Energy gap
- Cs₂LiVO₄: 3.7 eV
- Ti0.997V0.003O2: 3.16 eV
- W₂Zr: 0 eV
- NaBiMo1.5W0.5O8: 3.13 eV